The accepted value for the bandgap of Ba3Y4O9 is about 5.59 eV.

The accepted value for the bandgap of ZnMoO4 is approximately 3.22 eV.

CuNbO3 (monoclinic)'s bandgap is 2.0 eV.

The conduction band of Gd2Sn2O7 lies approximately 4.9 eV above its valence band.

BaTeO3 (P21/m) has a 3.7 eV bandgap.

NaV2O5 is a semiconductor whose bandgap is approximately 0.9 eV.

Consider SiH0.8O0.1Cl0.1, which has a bandgap of around 2.53 eV.

RbSc(SeO3)2 is known to have a bandgap of 4.9 eV.

Nb3O7F exhibits a bandgap of 3.39 eV.

AgMnO2 possesses a bandgap of around 1.43 eV.